With a band gap of 1.6 eV, VMoO₅ is a semiconductor. Take the band gap of Cu₃O₄V to be approximately 1.17 eV. Ba₂V₂O₇ has a band gap of about 3.09 eV. V₃Al is a metal (Eg = 0 eV). For Lu0.5Pr0.5VO4, the band gap is about 3.21 eV. The valence and conduction bands of Ti0.995V0.005O2 are separated by 3.21 eV.